Tetracesium lead hexabromide is a wide-gap material with a band gap of 3.9 eV. Cesium europium tribromide is a semiconductor with a band gap of around 2.9 eV. Cs2SnCl2.68Br3.32 has a 3.55 eV band gap. The valence and conduction bands of sodium bromate (NaBrO3) are separated by approximately 4.85 eV. Consider antimony sulfide bromide, which has a band gap of 2.22 eV. The valence and conduction bands of Pb3Se2Br2 are separated by 1.48 eV.